For Cs₄PbCl₆, $E_g$ = 4.37 eV.

The band gap of Cs is 0 eV, as it is metallic.

Cs3Sb1.86Bi0.14Cl9 is a semiconductor whose band gap is approximately 2.88 eV.

The conduction band of CsBiGeS₄ lies 2.28 eV above its valence band.